Cu3LiSn2O6 has a 2.2 eV bandgap.

The valence and conduction bands of Li3GaP2 are separated by 2.18 eV.

Take the bandgap of Li0.2Na0.8AsSe2 to be approximately 1.57 eV.

Lithium aluminum selenide (LiAlSe2) exhibits a bandgap of 3.6 eV.

Consider lithium gallium ditelluride (LiGaTe2), which has a bandgap of 2.31 eV.

Lithium iridate (Li2IrO3) is a narrow-gap material. Its bandgap is approximately 0.34 eV.